Researchers measured RbPS3 (Immm, 223 K) and found that its unit cell is b = 8.48 Å.

Researchers measured YbFe2Zn18.6Cd1.4 (Fd-3m, cubic CeCr2Al20-type, 300 K) and found that its unit cell is a = 14.11 Å.

Researchers measured NaLaTi2O6 (R-3c, 300 K) and found that its unit cell is a = 5.48 Å, c = 13.42 Å.

When BiSCl0.698I0.302 (Pnma) is measured, the unit cell is a = 8.17 Å, b = 4.05 Å, c = 9.9 Å.